Take the band gap of platinum diarsenide (PtAs2) to be 0.5 eV. Bi2Pt is metallic, so its band gap is 0 eV. Tl2Pt3 is a metal ($E_g$ = 0 eV). Ge12Pt4Th is a metal, with no band gap. Platinum diantimonide (PtSb2)'s band gap is around 0.1 eV. What is the band gap of Nb3Pt? It has none, as it is a metal. What is the band gap of PtGa2? It has none, as it is a metal. What is the band gap of Pt2Y? It has none, as it is a metal. PtTe is metallic, so its band gap is 0 eV. PtTh is a metallic conductor, and has no band gap.